Eg(Hg3AsSe4Br) = 2.1 eV.

Mercury thiogallate is known to have a forbidden gap of approximately 2.84 eV.